Table 2. Band-gap energy of some solids
Material	$E_g$ (eV)
PbTe0.45Se0.35S0.2	0.34
Bi1.1Sb0.9Te2S	0.36
CoGeTe	0.6
CsCuTeS3	2.15
Sc6FeTe2	0
Ga2SeTe2	1.27
cuprous telluride (Cu2Te)	1.04
Zn0.88Mn0.12Te	2.32
Zn2Te3O8	3.75
trimanganese tellurate	2.6